Going from silicon arsenide to Hg3AsS4Cl, the bandgap rises from 1.45 eV to 2.41 eV. Ga0.832In0.168As0.134Sb0.866 is a semiconductor with a bandgap of about 0.56 eV. Cobalt monoarsenide (CoAs) is a metal, with no bandgap. What is the bandgap of KSnAsS5? It is approximately 2.11 eV. RbFe2As2 is a metal (Eg = 0 eV). It takes 0.3 eV to lift an electron across the bandgap of arsenic (As). Consider Eu(ZnAs)2, which has a bandgap of around 1.12 eV. The conduction band of K2SnAs2S6 lies about 1.89 eV above its valence band. For Rb2Cr3As3, the bandgap is zero.